Nd4(GeS4)3 exhibits a forbidden gap of approximately 2.62 eV. La2Rh3Ge5 is metallic, so its forbidden gap is 0 eV. The accepted value for the forbidden gap of Mg2Ge is approximately 0.54 eV. With a forbidden gap of 1.7 eV, Gd2SnSe5 is a semiconductor. Consider GdScS3, which has a forbidden gap of 2.1 eV. Gd2InSbO7 has a forbidden gap of 2.9 eV.